Laboratory data

## CaAl2Se4 (Cccm)
Experimental results
unit cell: a = 6.33 Å

## Gd3BS3O3 (P-1, 293 K)
Experimental results
unit cell: 16.86 Å³ per atom